YAl2Si2 is metallic, so its forbidden gap is 0 eV. What is the forbidden gap of RhY3? It has none, as it is a metal. The valence and conduction bands of Ba2YGaTe5 are separated by 1.08 eV. Y3Os8B6 is a metal, with no forbidden gap. YCo2 has no forbidden gap: it is a metal. Y2Ti2O5S2's forbidden gap is about 1.9 eV.